Another example is C28H20F4N6, with a band gap of 0.81 eV. Rb2HC3N3O3 exhibits a band gap of about 4.96 eV. For AlH3, Eg = 3.72 eV. Eg(Ba1.8H2.6I) = 3.1 eV. The accepted value for the band gap of Cu6Ge6O24H12 is 3.76 eV. The valence and conduction bands of C6H6 are separated by around 8.0 eV.